composition, source, value [GPa]
"SiO2 (P3221): Adiabatic bulk modulus (Voigt-Reuss-Hill) of SiO2 in the alpha-cristobalite (P41212) structure at room temperature; the value itself, against 38.4 GPa for quartz (P3221)", measured, 16.4
"PdTe2 (P-3m1, powder): Bulk modulus B0 from a Birch-Murnaghan fit to the decrease of the unit-cell volume under hydrostatic pressure below 8 GPa at room temperature (helium medium, fitted with B0' = 7.0)", measured, 59
"Zr (Im-3m, polycrystal, 295 K): Bulk modulus K0 of bcc (beta) Zr extrapolated to zero pressure, from a Vinet fit to volumes measured at 35-80 GPa and room temperature, with V0 fixed at 22.6 A^3/atom and K0' = 3.15", measured, 95.4
"Nb3Te4 (P63/m, powder): Resistance of the unit-cell volume to hydrostatic pressure (not biaxial strain): zero-pressure bulk modulus K0 = -V dP/dV, uncertainty 5 GPa, fitted to X-ray cell volumes from 0 to 40 GPa. Positive means the cell shrinks as pressure rises; no phase transition was seen", measured, 70